Tl4PbI6's band gap is 2.35 eV.

ZnI2 is a wide-gap material. Its band gap is about 4.75 eV.

Take the band gap of Fe(IO3)3 to be approximately 2.1 eV.

CaI2 possesses a band gap of 6.0 eV.